| Material | Band gap (eV) |
|---|---|
| CsBaAsS₄ | 2.91 |
| BaIn₂Se₄ | 2.62 |
| Ba₂As₂Se₅ | 1.45 |
| LiBa₂InS₄ | 3.05 |